compound & method & highest zone-centre phonon [cm⁻¹] \\
\hline
Cs2NaYCl6 (Fm-3m) & experiment & 285 \\
As (Cmce, 295 K) & experiment & 254.5 \\
Fe2TiO4 (Fd-3m) & experiment & 679 \\
Mn(GaSe2)2 (I-4, 295 K) & experiment & 255.3 \\